Take the band gap of Ga2.5As1.5Se1.5 to be 1.6 eV. Another example is CuAlGaO₄, with a band gap of around 1.87 eV. LaCuGa₃ is a metallic conductor, and has no band gap. Cu1.10Ga1.09Ge0.91S4 is a semiconductor. Its band gap is 2.49 eV.